The gap is 0 eV for dysprosium nickel borocarbide (DyNi2B2C), 0 eV for niobium germanium carbide (Nb2GeC), 2.77 eV for Rb2PdC2 and 1.91 eV for C8H22N2OBi2I8.